Laboratory data

compound & method & unit cell \\
\hline
UNiSn (F-43m) & experiment & a = 6.39 Å, 21.74 Å³ per atom \\